lithium bismuthate
Band-gap energy: 1.63 eV

SrTa2O6 (orthorhombic)
Band-gap energy: 4.4 eV

AlSnBO4
Band-gap energy: 3.73 eV

strontium iron molybdate (Sr2FeMoO6)
Band-gap energy: 0 eV

K6Sb12O18(SbS3)2
Band-gap energy: 2.25 eV

barium iridium trioxide
Band-gap energy: 0.15 eV